Table 8. Band-gap energy of some solids
Material	Eg (eV)
SrAl2O4	6.5
Al0.2Ga0.8Sb	0.94
AgAlP2Se6	2.42
AlP	2.45
TiAl3	0
ZnAl2S4	3.42
AlLa3	0
ThAl3	0
Al0.4Ga0.6Sb	1.16
CeAl2Ga2	0